The energy gap of SnZr0.58Ti0.42Se3 (0.78 eV) is narrower than that of Cs2SnI5.28Br0.72 (1.29 eV). $E_g$(Li₄CdSn₂S₇) = 2.59 eV. How wide is the energy gap in Pb2.2Sn0.8O4? It's approximately 2.5 eV.